Experimental results

formula & method & bulk modulus [GPa] \\
\hline
Cu2FeHf3S8 (Fd-3m, 298 K) & experiment & 63.2 \\
Mg0.9Fe0.1O (Fm-3m, rock salt (B1), high spin) & experiment & 161.4 \\
USb (Fm-3m, powder) & experiment & 72.7 \\
InSe (C2/m) & experiment & 44 \\